The band gap is 2.3 eV for lanthanum sesquiselenide (La2Se3) and 1.2 eV for CsHfCuSe3.